Experimental results

## Ca2CrWO6 (P21/c, powder, for W)
Lab-measured results
ordered moment: -0.22 μB